In the laboratory, GaPt3 (Pm-3m, powder) shows a formation enthalpy of -165 kJ/mol.
In the laboratory, YSn2 (Cmcm) shows a formation enthalpy of -194.5 kJ/mol.
In the laboratory, CaSi2 (R-3m, 6-layer polytype, powder, 298 K) shows a formation enthalpy of -113.4 kJ/mol.
According to lab measurements, WOF4 (C2/m) has a formation enthalpy of -1500 kJ/mol.
According to lab measurements, Na2Se (Fm-3m, 298 K) has a formation enthalpy of -342 kJ/mol.
According to lab measurements, Ni2MnIn (Fm-3m, give or take 0.021, by direct reaction calorimetry) has a formation enthalpy of -98 kJ/mol.
According to lab measurements, KH (Fm-3m, powder, 298.15 K) has a formation enthalpy of -57.74 kJ/mol.
In the laboratory, Li3AlN2 (Ia-3) shows a formation enthalpy of -567.8 kJ/mol.
According to lab measurements, PtSb2 (Pa-3, at 298 K, by direct synthesis calorimetry) has a formation enthalpy of -161 kJ/mol.
In the laboratory, SrCe0.95Y0.05O2.975 (Pnma, doped, perovskite, 298.15 K) shows a formation enthalpy of -1720 kJ/mol.
In the laboratory, Ag2Se (P212121, at 298 K, by solid-state galvanic cell measurements) shows a formation enthalpy of -42.8 kJ/mol.
According to lab measurements, Al4CO4 (Cmc21, powder, 298.15 K) has a formation enthalpy of -2303 kJ/mol.
In the laboratory, AuSe (C2/m, with 3–5% of the gold replaced by silver, at 298 K, by solid-state galvanic cells) shows a formation enthalpy of -8.36 kJ/mol.
According to lab measurements, Ir2F6 (R-3c, 0 K) has a formation enthalpy of -1013 kJ/mol.
In the laboratory, NdBi (Fm-3m, give or take 0.022, at room temperature, by direct calorimetry) shows a formation enthalpy of -222.9 kJ/mol.
According to lab measurements, LaI3 (Cmcm, 298.15 K) has a formation enthalpy of -673.9 kJ/mol.
According to lab measurements, AlHO2 (Cmc21, powder, 298 K) has a formation enthalpy of -994.2 kJ/mol.
According to lab measurements, Mg2Cu (Fddd, by calorimetry) has a formation enthalpy of -29 kJ/mol.
In the laboratory, WSe2 (P63/mmc, 298 K) shows a formation enthalpy of -185.3 kJ/mol.
According to lab measurements, MgCu2 (Fd-3m, by solution calorimetry in liquid aluminium) has a formation enthalpy of -35 kJ/mol.
In the laboratory, RuS2 (Pa-3, 298 K) shows a formation enthalpy of -205.9 kJ/mol.
In the laboratory, OsSe2 (Pa-3, powder, 298 K) shows a formation enthalpy of -136 kJ/mol.
According to lab measurements, LiClO4 (Pnma, 298.15 K) has a formation enthalpy of -381 kJ/mol.
In the laboratory, CoF2 (P42/mnm, 298 K) shows a formation enthalpy of -692 kJ/mol.
In the laboratory, Dy2O3 (Ia-3, powder, 298 K) shows a formation enthalpy of -1864 kJ/mol.
In the laboratory, LiBH4 (Pnma, at 298 K, by solution calorimetry) shows a formation enthalpy of -190 kJ/mol.
According to lab measurements, Nd2Sn2O7 (Fd-3m) has a formation enthalpy of -3061 kJ/mol.
In the laboratory, NaCeF4 (P-6, 298 K) shows a formation enthalpy of -2306 kJ/mol.
According to lab measurements, K2MoO4 (C2/m, 298.15 K) has a formation enthalpy of -1498 kJ/mol.
In the laboratory, ScPt3 (Pm-3m) shows a formation enthalpy of -380 kJ/mol.
According to lab measurements, CsBrO3 (R3m, 298.15 K) has a formation enthalpy of -376 kJ/mol.
In the laboratory, NbAl1.12Cu0.88 (P63/mmc, 298 K) shows a formation enthalpy of -118 kJ/mol.